LaRhSb is a metallic conductor, and has no band gap. The band gap of krypton (Kr) is around 11.61 eV. The band gap in KHgSb amounts to 0.2 eV. Consider K2HC3N3O3, which has a band gap of 4.94 eV. The accepted value for the band gap of potassium hexaiodotellurate is approximately 1.38 eV. Potassium nickel trifluoride (KNiF3) has a 6.2 eV band gap. Another example is K6CdTe4, with a band gap of 2.51 eV. Another example is K2Mg0.5Zn2.5Se4, with a band gap of approximately 3.06 eV. Na0.2K0.8AsSe2 is a semiconductor. Its band gap is about 2.07 eV. K3Rb3Zn4Sn3Se13 is a semiconductor with a band gap of 2.6 eV.